formula, source, elastic constant C23 [GPa]
ZnWO4 (P2/c), measured, 113
KNbO3 (Amm2), measured, 68
ZrO2 (P21/c), measured, 196
Co2SiO4 (Pnma), measured, 105
"LiNiPO4 (Pnma, 295 K)", measured, 54.5